The band gap is 7.56 eV for LiBO2, 3.0 eV for Li2O2, 3.65 eV for Li5AlSe4, 3.05 eV for LiBa2InS4, 3.88 eV for Li6PS5Cl, 7.6 eV for LiBr, 1.34 eV for LiCu3TiTe4, 3.9 eV for Li2ZnSiS4, 4.06 eV for Li2ZrTeO6 and 1.95 eV for Li2TeS3.